The bandgap is 0 eV for CuZn, 2.23 eV for LiCu3TiS4, 1.2 eV for Cu2CdGeSe4, 1.1 eV for CuSbSe2, 2.0 eV for CuNbO3 (monoclinic), 3.4 eV for CuCl, 1.5 eV for CuLaPbS3, 2.57 eV for SrTmCuS3, 1.75 eV for CuBi2O4 and 1.42 eV for CuGaSnSe4.